Table 4. Band gap of some solids
Material	Eg (eV)
C4H19Cs19Hg7N4Se19	2.1
Hf3SeS5	1.73
KTbSe4	1.65
Zn0.97Cd0.03Se	2.66